Researchers measured C3H3ON3S3 (P21/c, 293 K) and found that its unit cell is 13.98 Å³ per atom.

Researchers measured NdB4Os4 (P42/n) and found that its unit cell is a = 7.559 Å, c = 4.003 Å, 12.71 Å³ per atom.

When H3C2N (P212121, 120 K) is measured, the unit cell is a = 6.008 Å, b = 8.153 Å, c = 9.69 Å, 9.89 Å³ per atom.

Researchers measured Ba2FeMo0.5W0.5O6 (Fm-3m) and found that its unit cell is a = 8.118 Å.

When Rb2MoO4 (Pnma, powder, 290 K) is measured, the unit cell is a = 8.093 Å, b = 6.374 Å, c = 11.1 Å.

When Fe1.055Sb0.945O4 (P42/mnm) is measured, the unit cell is a = 4.643 Å, c = 3.082 Å.

When NaCoF3 (Pnma, 293 K) is measured, the unit cell is a = 5.606 Å, b = 7.786 Å, c = 5.422 Å, 11.83 Å³ per atom.

When Cs3V2I9 (P63/mmc, 296 K) is measured, the unit cell is a = 8.103 Å, c = 20.193 Å.

Researchers measured Cu2C5N14H14 (P-1, 293 K) and found that its unit cell is 10.28 Å³ per atom.

Researchers measured Ba2MnZn2As2O2 (I4/mmm) and found that its unit cell is c = 19.478 Å.

When CePdAl3 (Cmcm, orthorhombic, Cmcm setting, 300 K) is measured, the unit cell is a = 6.379 Å, b = 10.407 Å, c = 5.975 Å.

Researchers measured LiMnGaF6 (P321) and found that its unit cell is a = 8.638 Å, c = 4.738 Å.